{"formula": "Hf2SnC (P63/mmc, powder, 211 MAX phase, hexagonal, 300 K)", "source": "measured", "bulk modulus [GPa]": 169}
{"formula": "La2Sn2O7 (Fd-3m, powder)", "source": "measured", "bulk modulus [GPa]": 188.9}
{"formula": "Ir (Fm-3m)", "source": "measured", "bulk modulus [GPa]": 355}
{"formula": "NbN (P63/mmc, ceramic, hexagonal epsilon-NbN, 300 K)", "source": "measured", "bulk modulus [GPa]": 373.3}
{"formula": "HgSe0.7S0.3 (F-43m, zinc blende)", "source": "measured", "bulk modulus [GPa]": 58}
{"formula": "Na2CO3 (C2/m, 295 K)", "source": "measured", "bulk modulus [GPa]": 41}
{"formula": "BaTiS3 (P63/mmc, powder)", "source": "measured", "bulk modulus [GPa]": 55.4}
{"formula": "Ca0.9988Sr0.0012CO3 (Pnma)", "source": "measured", "bulk modulus [GPa]": 71}
{"formula": "FeCO3 (R-3c, powder, calcite structure, 300 K)", "source": "measured", "bulk modulus [GPa]": 117}
{"formula": "LaCrO3 (Pnma, powder)", "source": "measured", "bulk modulus [GPa]": 188}
{"formula": "URu2Si2 (I4/mmm, powder, 6 K)", "source": "measured", "bulk modulus [GPa]": 190}
{"formula": "K2PtBr6 (Fm-3m)", "source": "measured", "bulk modulus [GPa]": 15.2}